Table 4. Gap of some solids
Material	Eg (eV)
vanadium pentoxide	2.24
BaSrZnWO₆	3.5
RhW	0
dilithium tungstate (Li₂WO₄)	4.1